Niobium(IV) oxide is a semiconductor. Its band gap is approximately 0.88 eV. How wide is the band gap in Bi7O5F11? It's 4.05 eV.